The energy gap is 2.23 eV for LaS0.108Se0.892F, 0 eV for LaCo2AsN, 4.09 eV for KLaTiO4, 0 eV for LaAg, 2.5 eV for LaS1.86Se0.14 and 4.07 eV for Ba3LaNb3O12.